Table 9. Band gap of some solids
Material	Eg (eV)
CsAgSe4	1.63
CsPbBr2.7Cl0.3	2.36
CsGeB3O7	5.76
Cs2CdSn3Se8	2.16